With a band gap of approximately 0.54 eV, SnBi2S4 is a semiconductor. With a band gap of approximately 1.53 eV, SnS0.8Se1.2 is a semiconductor. How wide is the band gap in tin dioxide? It's 3.6 eV. For K2Ag2SnSe4, the band gap is around 1.8 eV.